Laboratory data

- BHO2 (P21/c, 295 K): unit cell (measured) c = 7.127 Å
- ThMnSe3 (Cmcm): unit cell (measured) a = 4.03 Å, b = 12.795 Å, c = 9.288 Å, 23.95 Å³ per atom
- CeNiSb3 (Pbcm, beta, orthorhombic CePdSb3-type, 298 K): unit cell (measured) a = 12.917 Å, b = 6.121 Å, c = 12.093 Å
- Lu2Se3 (Fddd): unit cell (measured) a = 7.981 Å
- CN5S5O3F (P-1): unit cell (measured) 15.56 Å³ per atom
- Bi4O7 (P-1, powder, 295 K): unit cell (measured) a = 6.725 Å, b = 6.995 Å, c = 7.796 Å
- Tl2O3 (Ia-3): unit cell (measured) a = 10.536 Å, 14.62 Å³ per atom
- Ca2Al8PbO15 (Pnma, 296 K): unit cell (measured) a = 5.37 Å, b = 27.99 Å, c = 8.881 Å, 12.84 Å³ per atom